| Material | Eg (eV) |
|---|---|
| NaSb3F10 | 5.0 |
| Sr2SnSe3F2 | 2.24 |
| TiOF2 | 2.97 |
| LaFS0.81Se0.19 | 2.53 |
| Nb3O7F | 3.39 |
| AlF3 | 11.0 |
| CeSF | 2.08 |
| BaSF | 2.7 |
| Pb2Ti4O9F2 | 3.0 |
| Na3Sn2ClF6 | 3.88 |